Measured properties

In the laboratory, Mg2FeH6 (Fm-3m, powder, 295 K) shows a linear thermal expansion coefficient of 19.5 10⁻⁶/K. According to lab measurements, TiNi (P21/m, along b, 298 to 373 K) has a linear thermal expansion coefficient of 43.8 10⁻⁶/K. In the laboratory, Na3H(SO4)2 (P21/c, powder, along b, 298 to 523 K) shows a linear thermal expansion coefficient of 11 10⁻⁶/K. According to lab measurements, Y2O3 (Ia-3, polycrystal, 298 to 1273 K) has a linear thermal expansion coefficient of 8.1 10⁻⁶/K. In the laboratory, B6As (R-3m, powder, along c, 298 to 1280 K) shows a linear thermal expansion coefficient of 5.3 10⁻⁶/K. In the laboratory, CaMnO3 (Pnma, 300 to 773 K) shows a linear thermal expansion coefficient of 15.6 10⁻⁶/K. In the laboratory, KTa0.67Nb0.33O3 (Pm-3m, 298.15 to 773.15 K) shows a linear thermal expansion coefficient of 6.443 10⁻⁶/K. In the laboratory, Mn0.6Zn0.4O (Fm-3m, 298 K) shows a linear thermal expansion coefficient of 10.5 10⁻⁶/K. In the laboratory, Ti5Si3C0.85 (P63/mcm, along c, 298 to 873 K) shows a linear thermal expansion coefficient of 17.9 10⁻⁶/K. According to lab measurements, UN (Fm-3m, polycrystal, 299 to 1273 K) has a linear thermal expansion coefficient of 8.61 10⁻⁶/K. In the laboratory, BaGa2GeSe6 (R3, in the basal plane, 300 K) shows a linear thermal expansion coefficient of 12.2 10⁻⁶/K. According to lab measurements, Zr2Co (I4/mcm, powder, in the basal plane, 303 to 573 K) has a linear thermal expansion coefficient of 25.6 10⁻⁶/K. According to lab measurements, BaTiS3 (P63/mmc, in the basal plane, 255 to 325 K) has a linear thermal expansion coefficient of 27.8 10⁻⁶/K. In the laboratory, TcO2 (P21/c, powder, along a, 298 to 873 K) shows a linear thermal expansion coefficient of 8.74 10⁻⁶/K. According to lab measurements, B(HO)3 (P-1, least principal value, 303 to 353 K) has a linear thermal expansion coefficient of -4 10⁻⁶/K. According to lab measurements, Sn (I41/amd, polycrystal, 298 K) has a linear thermal expansion coefficient of 22 10⁻⁶/K. According to lab measurements, BP (F-43m, 300 K) has a linear thermal expansion coefficient of 2.94 10⁻⁶/K. In the laboratory, La0.95Ca0.05ScO2.975 (Pnma, 97% dense, 295 to 1173 K) shows a linear thermal expansion coefficient of 8.55 10⁻⁶/K. According to lab measurements, Mg2SiO4 (Imma, powder, along b, 293 K) has a linear thermal expansion coefficient of 5.46 10⁻⁶/K. According to lab measurements, Ti0.83Nb0.17 (Cmcm, orthorhombic alpha'' martensite, along c, 323 to 588 K) has a linear thermal expansion coefficient of 5.1 10⁻⁶/K. According to lab measurements, SrBPO5 (P3121, in the basal plane, 323 to 573 K) has a linear thermal expansion coefficient of 7.66 10⁻⁶/K. According to lab measurements, NaZnSb (P4/nmm, powder, tetragonal PbClF (Cu2Sb) type, in the basal plane, 298 to 868 K) has a linear thermal expansion coefficient of 30.1 10⁻⁶/K. According to lab measurements, KF (Fm-3m, 300 K) has a linear thermal expansion coefficient of 34.8 10⁻⁶/K. In the laboratory, InAg3 (P63/mmc, 343 to 523 K) shows a linear thermal expansion coefficient of 18.63 10⁻⁶/K.